Consider AgF, which has an energy gap of around 2.8 eV.

YOF is an insulator with an energy gap of approximately 7.2 eV.

How wide is the energy gap in CF0.5? It's about 2.2 eV.

The conduction band of RbCaF₃ lies approximately 10.9 eV above its valence band.

Take the energy gap of LaFS0.51Se0.49 to be approximately 2.35 eV.

Another example is LaSF, with an energy gap of about 2.8 eV.